Reported measurements

compound, source, value [MPa]
"CaFe2As2 (Fmmm, orthorhombic to collapsed tetragonal (ThCr2Si2-type), 50 K): orthorhombic to collapsed tetragonal on increasing pressure; lower bound of the 350-400 MPa range", experimental, 350